Measured properties

formula & method & value [GPa] \\
\hline
GaN (P63mc, powder): Pressure at which wurtzite GaN transforms to the rocksalt structure on compression; rocksalt is the high-pressure phase & experiment & 52.2 \\
BaClF (P4/nmm, powder): Zero-pressure linear modulus along c, -c dP/dc (positive: c shrinks under hydrostatic pressure), from a Murnaghan-type fit to room-temperature c(P) up to about 21 GPa & experiment & 139 \\
Si (Fd-3m, diamond cubic, 300 K): third-order combination E2 = 2C112+C123 at zero pressure & experiment & -1120 \\
Al (Fm-3m, polycrystal, 295 K): Onset pressure of the hcp to bcc transition of Al on static compression at room temperature, inferred from the splitting of the hcp 002 reflection (hcp persists to 370 GPa) & experiment & 320 \\
YSb (Fm-3m, powder, 295 K): Pressure at which the first-order transition from the NaCl-type (B1) to the CsCl-type (B2) structure begins on compression at room temperature (approximate) & experiment & 26 \\
AgBr (Fm-3m, powder): Pressure at which rocksalt AgBr transforms on compression at room temperature to its first high-pressure phase (taken as CsCl type in early work; later diffraction found it to be KOH-type, P21/m); rocksalt is the stable phase below it & experiment & 8.3 \\
SiO2 (P3221): Isotropic shear modulus (Voigt-Reuss-Hill) of SiO2 in the alpha-cristobalite (P41212) structure at room temperature; the value itself, against 44.1 GPa for quartz (P3221) & experiment & 39.1 \\
In2Te3 (F-43m, powder): Pressure at which In2Te3 transforms on compression from the cubic defect zinc-blende beta form (F-43m) to the layered rhombohedral Bi2Te3-type structure (R-3m); a positive pressure means that the cubic form is the stable one at ambient pressure & experiment & 2 \\
NbP (I41md): Approximate pressure at which the first-order Raman frequencies of NbP, which rise with pressure, change slope (attributed to an electronic Lifshitz transition) & experiment & 9 \\
SiO2 (P3221): Isotropic Young's modulus (Voigt-Reuss-Hill) of SiO2 in the alpha-cristobalite (P41212) structure at room temperature; the value itself, against 95.6 GPa for quartz (P3221) & experiment & 65.2 \\
MgZn2O3 (P63mc, film): Hydrostatic pressure at which wurtzite Mg0.3Zn0.7O starts to transform to the rock-salt phase, on compression at room temperature & experiment & 7.8 \\
Sr(FeAs)2 (I4/mmm, along a, 295 K): Incompressibility of the a axis of tetragonal SrFe2As2 under pressure below 8 GPa (±5.9 GPa; positive means a shrinks), from an Eulerian finite-strain fit, against 30.3 GPa for c. Its size implies the volume-like convention, about one third of -dP/dln(a), though the source doesn't state this & experiment & 256.6 \\